Hexaindium heptasulfide has a bandgap of approximately 0.64 eV. CuIn2Se3.5 has a 1.22 eV bandgap.